Reported measurements

## Gd5Pt2In4 (Pbam, polycrystal, 295 K)
Experimental results
unit cell: c = 3.677 Å

## La3InN (Pm-3m)
Experimental results
unit cell: a = 5.128 Å, 26.96 Å³ per atom

## LiDy2Br5 (C2/c)
Experimental results
unit cell: 27.33 Å³ per atom

## Sr2Li3TaN4 (Pnnm, 298 K)
Experimental results
unit cell: a = 8.7 Å, b = 9.004 Å, c = 7 Å

## B6H8N2O9F2 (P21/c, 273 K)
Experimental results
unit cell: 9.24 Å³ per atom

## Ti5O9 (P1)
Experimental results
unit cell: 10.55 Å³ per atom

## MgFeBO4 (Pnma, 296 K)
Experimental results
unit cell: b = 3.115 Å

## CsAg3S2 (C2/m)
Experimental results
unit cell: 24.09 Å³ per atom

## Mo2CoB2 (Immm, powder)
Experimental results
unit cell: a = 3.166 Å, b = 4.568 Å, c = 7.091 Å

## Mn2SiO4 (Pnma)
Experimental results
unit cell: a = 10.6 Å, b = 6.258 Å, c = 4.903 Å, 11.62 Å³ per atom

## Yb2NiAl4Ge2 (I4/mmm, polycrystal)
Experimental results
unit cell: a = 4.141 Å

## Zn3P2 (P42/nmc)
Experimental results
unit cell: a = 8.079 Å, c = 11.397 Å, 18.59 Å³ per atom

## H13C6N2Cl (Cmc21, 120 K)
Experimental results
unit cell: a = 7.263 Å, b = 10.065 Å, c = 10.079 Å, 8.37 Å³ per atom

## V (Im-3m, polycrystal)
Experimental results
unit cell: a = 3.032 Å

## BaY2CuO5 (Pnma, 293 K)
Experimental results
unit cell: a = 12.179 Å, b = 5.659 Å, c = 7.132 Å, 13.66 Å³ per atom

## LuSbPd2 (Fm-3m, polycrystal)
Experimental results
unit cell: a = 6.626 Å